Experimental results

BeB6H14 (P21/c) by measurement -> unit cell 8.99 Å³ per atom
TeSeO4 (P1) by measurement -> unit cell 15.14 Å³ per atom
Li2.3As0.3Se0.7 (Fm-3m) by measurement -> unit cell a = 6.045 Å
K2Te2As (Pnma) by measurement -> unit cell a = 19.981 Å, b = 8.29 Å, c = 9.081 Å, 37.60 Å³ per atom
H7C4N3O2 (P21/c, 293 K) by measurement -> unit cell 8.87 Å³ per atom
Mg0.977Al0.043Si0.980O3 (R-3) by measurement -> unit cell a = 4.729 Å, c = 13.54 Å
BaYb2NiO5 (Pnma) by measurement -> unit cell a = 12.158 Å, b = 5.642 Å, c = 6.955 Å, 13.25 Å³ per atom
GdVO4 (I41/amd, powder, 298 K) by measurement -> unit cell a = 7.21 Å, c = 6.346 Å
CuI (F-43m, film, 100 nm) by measurement -> unit cell a = 6.052 Å
C6HBr2N3O6 (C2, 296.2 K) by measurement -> unit cell a = 10.404 Å, b = 8.095 Å, c = 6.319 Å
AgSnSe2 (Fm-3m, face-centred cubic rock-salt type, Ag and Sn random on cation sites) by measurement -> unit cell a = 5.675 Å
Ca1.5Sr0.5RuO4 (I41/acd, 300 K) by measurement -> unit cell a = 5.34 Å
C9H3F5O2 (P-1, 100 K) by measurement -> unit cell 10.88 Å³ per atom
ZnFe8Co3O16 (Fd-3m) by measurement -> unit cell a = 8.396 Å
NdFeO3 (Pnma, powder, 295 K) by measurement -> unit cell a = 5.578 Å, b = 7.764 Å, c = 5.455 Å
H9AuC5Br3N (Pnma, 143 K) by measurement -> unit cell a = 9.901 Å, b = 6.929 Å, c = 16.558 Å, 14.95 Å³ per atom
CsSn (I41/acd, 295 K) by measurement -> unit cell a = 12.122 Å, c = 19.82 Å, 45.51 Å³ per atom
YbAuIn (P-62m) by measurement -> unit cell a = 7.713 Å, c = 4.029 Å
LuFe2O4 (R-3m, ceramic, rhombohedral layered LuFe2O4, hexagonal setting) by measurement -> unit cell a = 3.433 Å, c = 25.227 Å
Eu2In4Au3 (P-62m) by measurement -> unit cell a = 14.897 Å, c = 4.549 Å, 24.29 Å³ per atom
LaGa0.10Si0.90 (Pnma) by measurement -> unit cell a = 8.401 Å, b = 4.041 Å, c = 6.085 Å
SNF (P-421c) by measurement -> unit cell a = 9.193 Å, c = 4.299 Å
Pr0.90Fe4Sb12.00 (Im-3) by measurement -> unit cell a = 9.138 Å
IrPt (Fm-3m) by measurement -> unit cell a = 3.884 Å